V5Ge3 is a metal (E_g = 0 eV).

SrGeO3 (Pm-3m) has a band gap of around 2.7 eV.